The band gap in Cu₂BaSiSe₄ amounts to 2.62 eV.

How wide is the band gap in KThCuS₃? It's about 2.95 eV.

CuAl0.75Ga0.25O2 is characterized by a band gap of 3.17 eV.

Take the band gap of Cu0.635Ga0.62Ge0.375S2 to be 2.29 eV.